| Material | Band gap (eV) |
|---|---|
| USnAu | 0 |
| Si0.068Ge0.916Sn0.016 | 0.71 |
| UCu2Sn | 0 |
| Cs2Sn2Br3I3 | 1.56 |
| NpSn3 | 0 |
| Mg2SnS4 | 2.05 |
| CuCrSnSe4 | 0.5 |
| Cu2MgSnS4 | 1.6 |
| Cu4SnS4 | 0.92 |
| Cs2SnCl2.35Br3.65 | 3.4 |